CeNbO4 exhibits a band gap of 3.25 eV. CeRu4As12 is a narrow-gap material. Its band gap is 0.1 eV. The band gap of CeNiGe2 is 0 eV, as it is metallic. CeAl2Ga2 has no band gap: it is a metal. For Ce2SiS5, the band gap is 2.34 eV. CeCu2Ge2 has a band gap of 0 eV. It is a metal. Take the band gap of Sr2CeIrO6 to be 0.3 eV. Ce2TeO2 possesses a band gap of 2.1 eV. CeIr3B2 is a metal (Eg = 0 eV). Take the band gap of K4Ce2Ta10O30 to be 2.3 eV.